With a band gap of 1.12 eV, EuO is a semiconductor.

Cu₂EuGeS₄ has a 2.32 eV band gap.

E_g(EuS) = 1.65 eV.

The conduction band of Ba0.999Eu0.001ClI lies 6.26 eV above its valence band.

Eu(ZnAs)₂ possesses a band gap of 1.12 eV.

Take the band gap of Cu₂EuGeSe₄ to be approximately 1.74 eV.